caesium triiodide (CsI3)
Band gap: 1.79 eV

antimony(III) iodide
Band gap: 2.3 eV

cesium germanium triiodide (CsGeI3)
Band gap: 1.6 eV

InI3 (P21/c)
Band gap: 2.71 eV

SbI3(S8)3
Band gap: 2.52 eV

Cs3ZnI5
Band gap: 4.33 eV

antimony selenoiodide
Band gap: 1.7 eV

Ba1.8H2.6I
Band gap: 3.1 eV

zinc diiodide
Band gap: 4.75 eV

Hg3AsSe4I
Band gap: 2.13 eV